Consider Tl4SnSe4, which has a gap of 1.5 eV.

NpRh2Sn is a metallic conductor, and has no gap.

The conduction band of Cu2BaSnS4 lies about 1.95 eV above its valence band.

For Ag2SnTe3, the gap is around 0.08 eV.

The gap in CsInSn2S6 amounts to approximately 2.47 eV.

SrSn0.8Al0.2O3 is known to have a gap of about 4.0 eV.

RbSnAsS5 has a gap of 2.07 eV.

Li2BaSnSe4 has a gap of 2.18 eV.

Cs2Sb2Sn3S10 is a semiconductor whose gap is 2.34 eV.

SnBi2S4's gap is about 0.54 eV.